What is the band gap of MnAl₆? It has none, as it is a metal.

For Al0.28In1.72Se3, the band gap is around 2.0 eV.